What is the band gap of NbCu₃Se₄? It is around 2.14 eV.

The valence and conduction bands of Cs₂MnP₂Se₆ are separated by 2.19 eV.

What is the band gap of PrMo₆Se₈? It has none, as it is a metal.

Consider Ba₃SnSb₂Se₈, which has a band gap of 0.97 eV.